B₆Th is a metal, with no band gap. BS has a 3.1 eV band gap.